YZnAsO's band gap is about 1.9 eV.

For Ba2As1.25Bi0.75Se5, $E_g$ = 1.37 eV.